Hafnium(III) nitride has a band gap of 0 eV. It is a metal.

C₁₆H₂₄Br₂Cl₂CuN₂ is characterized by a band gap of around 2.09 eV.